Cs2Ga2Se5 (Eg = 2.08 eV) is a semiconductor.

For CsZr0.5W1.5O6, the band gap is around 3.5 eV.